Consider Sr₂ZnSn₂OS₆, which has a gap of approximately 3.52 eV. The gap of copper nickel tin selenide is approximately 1.1 eV. Zirconium nickel stannide (ZrNiSn) has a gap of 0.46 eV. Cu₃NaSn₂O₆ exhibits a gap of around 2.2 eV.